Ba2BiInS5
Band gap: 1.55 eV

Ba4In8Sb16
Band gap: 0.1 eV

TaIrSn
Band gap: 2.4 eV

iridium(IV) sulfide
Band gap: 0.9 eV

IrLaSi2
Band gap: 0 eV

UIr3B2
Band gap: 0 eV

IrW3
Band gap: 0 eV

CaIr2
Band gap: 0 eV

Zr2Ir
Band gap: 0 eV

Ta3Ir
Band gap: 0 eV